The valence and conduction bands of GaS0.37Se0.63 are separated by around 2.24 eV.

Ag2In2SiSe6 ($E_g$ = 1.68 eV) is a semiconductor.

Going from GeS0.15Se0.85 to CdCr2Se4, the band gap rises from 1.21 eV to 1.3 eV.

The band gap of Pb0.91Ge0.09Se is 0.28 eV.

It takes around 5.2 eV to lift an electron across the band gap of CsSc(SeO3)2.